The gap of LaInPt is 0 eV, as it is metallic. What is the gap of BaPt₄Ge₁₂? It has none, as it is a metal.